Values from experiment

- Te (P3221, film): Decrease of the A1 Raman frequency (about 122 cm-1) of a Te flake per 1% of uniaxial (not biaxial) tensile strain along the in-plane c axis; a positive value is a red shift. Strain along the in-plane a axis gave no measurable shift: value (experimental) 1 cm-1 per % strain
- As (Cmce, film, 15.8 nm): Slope of the out-of-plane Ag1 Raman mode (about 220 cm-1) of black arsenic with uniaxial strain along the armchair direction ([001] in Cmce), fitted on the compressive side, 0 to -0.31%. Positive strain is tensile, so the mode stiffens on compression: value (experimental) -2.13 cm-1 per % strain
- NbI2O (C2, film): Shift of the Raman-active longitudinal (LO) Nb-O stretching mode at 603 cm-1 per percent of uniaxial tensile strain applied in the layer plane perpendicular to the polar axis (the nonpolar [001] direction of the C2 cell). Negative means the mode softens under tension. The strain is the nominal strain of the polymer substrate, incompletely transferred to the flake, so the magnitude is a lower bound: value (experimental) -10 cm-1 per % strain
- Te (P3221, film): Decrease of the upper E Raman frequency (E2, about 142 cm-1) of a Te flake per 1% of uniaxial (not biaxial) tensile strain along the in-plane c axis; a positive value is a red shift. Strain along the in-plane a axis gave no measurable shift: value (experimental) 1.2 cm-1 per % strain
- Te (P3221, nanostructure): Approximate decrease of the A1 Raman frequency (121 cm-1 unstrained) of bent Te nanowires per 1% of local peak uniaxial (not biaxial) tensile strain along the c axis, up to 2.3%; a positive value is a red shift: value (experimental) 1.1 cm-1 per % strain
- Te (P3221, film): Increase of the upper E Raman frequency (E2, about 142 cm-1) of a Te flake per 1% of uniaxial (not biaxial) compressive strain along the in-plane c axis; a positive value is a blue shift. Strain along the in-plane a axis gave no measurable shift: value (experimental) 0.9 cm-1 per % strain
- As (Cmce, film, 15.8 nm): Slope of the in-plane Ag2 Raman mode (about 254 cm-1) of black arsenic with uniaxial strain along the armchair direction ([001] in Cmce), fitted on the tensile side, 0 to +0.31%. Positive strain is tensile, so the mode stiffens on stretching: value (experimental) 0.5 cm-1 per % strain